Values from experiment

## FePd (P4/mmm, film, 55 nm): Net ferromagnetic moment per FePd formula unit of a partly ordered L1_0 film (order parameter 0.52), from the magnetization of the whole stack including its Pd buffer; uncertainty 0.03; not stated to be a low-temperature value (the reported hysteresis loops are at 300 K)
Lab-measured results
value: 3.11 muB per formula unit

## BaO2 (I4/mmm, powder, 5 K): Magnetization per formula unit at 5 K in a field of 5 T, with 22.4% of Ba replaced by K (not saturated: nearly linear in field, no long-range order)
Lab-measured results
value: 0.015 muB per formula unit

## Zr(Fe3Ge2)2 (R-3m, polycrystal, 10 K): Upper limit (the value is less than this) on the net saturated moment of ZrFe6Ge4 at 10 K in a field of 5 T; the sample behaves as a weak ferromagnet or ferrimagnet, far below the moment of fully parallel Fe spins
Lab-measured results
value: 1 muB per formula unit

## Mn2AlV (Fm-3m): Total moment of a Mn2VAl single crystal with high but incomplete V/Al order: L21 order parameter 0.84 (1 = full V/Al order, 0 = random); the crystal is slightly Al-poor (Mn 50.5, V 26.9, Al 22.6 at.%), to which the authors ascribe the shortfall from 2 muB
Lab-measured results
value: 1.82 muB per formula unit

## Mn2GaCo (F-43m, film, 30 nm, 300 K): Total (spin plus orbital) moment from XMCD sum rules at 300 K of a Ga-rich Mn1.7CoGa1.3 (001) film under biaxial compressive strain, with c/a = 1.02
Lab-measured results
value: 1.18 muB per formula unit

## Co4N (Pm-3m, film, 2 K): Remanent (zero-field, not saturation) net moment at 2 K of Co3ZnN, which is Co4N with Zn on all the 12-fold corner sites (one Co in four replaced); the order is canted antiferromagnetic or ferrimagnetic
Lab-measured results
value: 0.108 muB per formula unit

## FeCo2Si (Fm-3m, film): Saturation moment per formula unit, extrapolated to 0 K, of an L21 Co2FeSi film with an estimated 15-20% disorder between the Fe and Si sites (from X-ray superlattice intensities). It is lower than the 6 muB of well-ordered bulk, which the authors think is likely caused by the incomplete L21 order
Lab-measured results
value: 5 muB per formula unit